Laboratory data

[experimental] Ga2O3 (C2/m, monoclinic beta, along b): static permittivity = 10.09
[experimental] PbSn0.25Ti0.75O3 (P4mm, 298 K): static permittivity = 240
[experimental] SrTi2PbO6 (P4mm, 298 K): static permittivity = 813
[experimental] SrFCl (P4/nmm, along c): static permittivity = 7
[experimental] Ba2YbTaO6 (Fm-3m, polycrystal): static permittivity = 29.1
[experimental] BaO (Fm-3m): static permittivity = 31.1
[experimental] BaSe (Fm-3m): static permittivity = 10.7
[experimental] YTiTaO6 (Pbcn, 98% dense): static permittivity = 22.1